Table 1. Energy gap of some solids
Material	Eg (eV)
YTaN₂O	2.1
CuNbN₂	1.3
indium(III) nitride	0.7
Y₂Ta₂O₅N₂	2.2
tricalcium dinitride	1.55
calcium aluminum silicon nitride	4.91